PtTa is a metallic conductor, and has no bandgap.

The bandgap of RuSiTa is 0 eV, as it is metallic.

Sr2Mg(BO3)2 has a 7.21 eV bandgap.

How wide is the bandgap in SrLaCuS3? It's about 1.86 eV.

The accepted value for the bandgap of Sr2CrNbO6 is approximately 2.36 eV.

Another example is SrB4O7, with a bandgap of 10.33 eV.